Experimental results

| composition | unit cell, experimental |
|---|---|
| Sr3Ir2O7 (I4/mmm, tetragonal Ruddlesden-Popper n=2, 300 K) | a = 3.897 Å, c = 20.892 Å |
| Ce2Ni2Sn (Immm, powder, orthorhombic W2CoB2-type, 300 K) | a = 4.381 Å, b = 5.728 Å, c = 8.57 Å |
| MnN (I4/mmm, powder) | a = 3.009 Å |
| AlTlF4 (C2/c, powder) | b = 5.074 Å |
| Mo0.872Zr0.036B2 (P6/mmm) | a = 3.049 Å, c = 3.156 Å |
| La2CuGa12 (P4/nbm, powder, 295 K) | a = 6.176 Å, c = 15.366 Å |
| CuCrPt6 (Pm-3m) | a = 3.868 Å |
| Cs2NaYF6 (Fm-3m) | a = 9.057 Å |
| Cr1.7Mo0.3GaC (P63/mmc, 295 K) | a = 2.913 Å, c = 12.702 Å |
| Mn2Al3Si3H3O14 (P21/m) | 9.33 Å³ per atom |
| CaH12C4O10 (P-1, 293 K) | 8.90 Å³ per atom |
| NdNi2Ge2 (I4/mmm, powder) | a = 4.12 Å, c = 9.835 Å |
| Co0.75Mn0.25Cr2O4 (Fd-3m, 295 K) | a = 8.348 Å |
| Na2ZnV2O7 (P-421m, powder) | a = 8.271 Å |
| Ba5Cr5O14 (P-3m1, 5-layer polytype, powder, 280 K) | a = 5.732 Å, c = 11.918 Å |
| CuHClO (P21/c) | a = 6.127 Å |
| Ta1.02Mn1.98 (P63/mmc, 300 K) | a = 4.871 Å, c = 7.972 Å |
| In5Bi3 (I4/mcm, powder) | a = 8.544 Å, c = 12.68 Å |
| In5Se5Cl (P21/m) | a = 9.23 Å, b = 4.087 Å, c = 15.294 Å |
| Ga3Pt2 (P-3m1) | a = 4.22 Å, c = 5.17 Å, 15.95 Å³ per atom |
| BPb6NO10 (Pmmn, 293 K) | a = 5.753 Å, b = 9.452 Å, c = 11.274 Å, 17.03 Å³ per atom |
| SrMnO3 (P63/mmc, powder, 6H hexagonal perovskite) | a = 5.429 Å, c = 13.402 Å |
| CuH3C4IBrN2 (Cmce, 296 K) | a = 8.437 Å, b = 21.875 Å, c = 16.757 Å, 16.11 Å³ per atom |
| EuPtSi3 (I4mm, BaNiSn3-type tetragonal) | a = 4.266 Å, c = 9.877 Å |